Laboratory data

## Mn (I-43m)
Experimental results
Debye temperature: 410 K